Nb2CS2 is a metal ($E_g$ = 0 eV). The conduction band of Cu3DyS3 lies 1.6 eV above its valence band. The band gap of Ba2As1.25Sb0.75S5 is approximately 1.82 eV. RbTaGeS5 has a wider band gap (1.92 eV) than CdEr2S4 (1.8 eV). $E_g$(KBiP2S6) = 2.3 eV. It takes 2.0 eV to lift an electron across the band gap of OsS2. For HfS1.81Te0.19, $E_g$ = 0.88 eV. It takes 3.05 eV to lift an electron across the band gap of LiBa2InS4. What is the band gap of Na6CdS4? It is approximately 2.92 eV.